The band gap is 1.8 eV for K2Ag2SnSe4, 2.0 eV for K2EuSiSe5, 2.07 eV for Na3CuSnSe4, 2.31 eV for Cs2ZnGe3Se8, 2.32 eV for KGaGeSe4, 1.42 eV for CuGaSnSe4, 1.2 eV for Sb2Se3, 0 eV for TaSe2, 1.82 eV for Zn0.11Cd0.89Se and 1.54 eV for SrCdSnSe4.